Reported measurements

Cd2Os2O7 (Fd-3m, cubic pyrochlore, optical conductivity) by measurement -> smallest direct gap 0.15 eV
WS2 (P63/mmc, spectroscopic ellipsometry) by measurement -> smallest direct gap 1.97 eV
PrFeO3 (Pnma, powder, diffuse reflectance) by measurement -> smallest direct gap 2.08 eV
GdN (Fm-3m, film, 6.3 nm, optical absorption, 300 K) by measurement -> smallest direct gap 1.58 eV
GeS0.63Se0.37 (Pnma, room-temperature absorption) by measurement -> smallest direct gap 1.43 eV
TlSe (I4/mcm, polarised optical measurement, along c) by measurement -> smallest direct gap 1.05 eV
ZnCu2SiS4 (Pmn21, piezoreflectance and surface photovoltage, along c) by measurement -> smallest direct gap 3.41 eV
TlBr (Pm-3m, optical) by measurement -> smallest direct gap 3.05 eV